How wide is the band gap in Li2Cd3(SeO3)4? It's approximately 4.88 eV.

Li2SrSnS4 has a 3.1 eV band gap.

The valence and conduction bands of Li2NiSn3S8 are separated by about 1.35 eV.

LiAg3(RuO3)2 has a band gap of 0.1 eV.

Li2CoSnS4 is characterized by a band gap of about 2.42 eV.

The conduction band of LiBa2InS4 lies 3.05 eV above its valence band.